Bandgap
- Bi₂ClIO₂: 1.86 eV
- K₂Ce(PO₄)₂: 2.46 eV